CePd2Si2 is a metal ($E_g$ = 0 eV). Mo5Si3 is a metal ($E_g$ = 0 eV). Going from CdSiP2 to LiGaSiS4, the forbidden gap rises from 2.2 eV to 4.11 eV. NiPtSi is a metallic conductor, and has no forbidden gap. With a forbidden gap of around 2.0 eV, K2EuSiSe5 is a semiconductor. LaCo9Si4 has a forbidden gap of 0 eV. It is a metal. GdSi2 is a metal ($E_g$ = 0 eV). With a forbidden gap of around 0.34 eV, OsSi is a narrow-gap material. LuSi is a metal ($E_g$ = 0 eV).